DyVO₄ is a wide-gap material with a bandgap of 3.72 eV.

ScV0.6P0.4O4 possesses a bandgap of around 3.2 eV.